formula, source, unit cell
SnS (Pnma), experimental, "a = 11.4 Å, b = 4.09 Å, c = 4.21 Å, 24.5 Å³ per atom"
"BaP6H16N4O18 (P31c, 295 K)", experimental, "a = 11.19 Å, c = 8.94 Å, 10.8 Å³ per atom"
"ScV6Sn6 (P6/mmm, powder, 295 K)", experimental, "a = 5.47 Å, c = 9.17 Å"
DySb (Fm-3m), experimental, "a = 6.15 Å, 29.1 Å³ per atom"
"CuC4N12H10 (P21/c, 90 K)", experimental, 8.8 Å³ per atom
"CeAu3Al7 (R-3c, 295 K)", experimental, a = 8.11 Å
Cs3Cu5O4 (P21/c), experimental, 23.0 Å³ per atom
"AlPH7C2NO5 (P21/c, 293 K)", experimental, 8.6 Å³ per atom
U2Co3O8 (Pnnm), experimental, "a = 5.11 Å, b = 10.3 Å, c = 6.15 Å, 12.4 Å³ per atom"
"YbB12 (Fm-3m, 160 K)", experimental, "a = 7.46 Å, 8.0 Å³ per atom"
"C4H5O2N4I (P-1, 150 K)", experimental, 12.1 Å³ per atom
"PdSn4 (Ccce, 298 K)", experimental, a = 6.44 Å